Laboratory data

When Li2MnF5 (C2/c) is measured, the unit cell is a = 10.016 Å, b = 4.948 Å, c = 7.408 Å.
Researchers measured CeCo2P2 (I4/mmm, powder, 300 K) and found that its unit cell is a = 3.893 Å.
Researchers measured FeN2S3Cl4 (P21/c) and found that its unit cell is 24.23 Å³ per atom.
Researchers measured C11H24N2O4 (P1, 150 K) and found that its unit cell is 8.18 Å³ per atom.
When Sn0.9956Te (Fm-3m, 300 K) is measured, the unit cell is a = 6.325 Å.
When B2H6RuC3O6F8 (R-3) is measured, the unit cell is a = 7.567 Å, c = 34.703 Å, 11.03 Å³ per atom.
When InSbSe3 (Pnma) is measured, the unit cell is b = 3.96 Å.
Researchers measured Cu (Fm-3m) and found that its unit cell is a = 3.591 Å, 11.58 Å³ per atom.
When H9C5N3O (P21/c, 298 K) is measured, the unit cell is 9.60 Å³ per atom.
When Al4SiC4 (P63mc, powder, hexagonal, Al/Si disordered on 2a sites, 300 K) is measured, the unit cell is a = 3.275 Å, c = 21.708 Å.
Researchers measured Ba(NiP2)2 (Immm) and found that its unit cell is a = 6.62 Å, b = 6.47 Å, c = 5.785 Å.
Researchers measured YB2Pt2C (I4/mmm) and found that its unit cell is a = 3.79 Å, c = 10.71 Å.